Values from experiment

## BaTiO3 (Pm-3m): Fall of the ferroelectric Curie temperature (tetragonal to cubic transition, on heating) of BaTi1-xNbxO3 for each 1% of Ti replaced by Nb; a positive value means the transition moves lower. Linear fit over x = 0 to 0.01, starting from 122 degC at x = 0
Experimental results
value: 31 degC per 1% Nb